Energy gap
- La₃Pd₅Si: 0 eV
- GeLaPt: 0 eV
- AlLa: 0 eV
- La₃Ge₂S₈I: 3.1 eV